SrCdSiS₄ is characterized by a bandgap of approximately 3.61 eV. The conduction band of Rb₂Cd(SeO₃)₂ lies 4.75 eV above its valence band.